The valence and conduction bands of Ni(CN)2 are separated by 2.0 eV.

Eg(Sr2Ni0.6Zn0.4TeO6) = 3.8 eV.

CeNiGe2 has a band gap of 0 eV. It is a metal.

With a band gap of 3.85 eV, NiO is a wide-gap material.